- LiVPO4F (P-1, from LiVPO₄F to Li₀.₆₇VPO₄F, at room temperature, by galvanostatic cycling, on a carbon-coated powder, for Li): electrode voltage (lab-measured) 4.2 V